Band-gap energy
- CdIn2S4: 2.28 eV
- Sr2InSbO6: 4.2 eV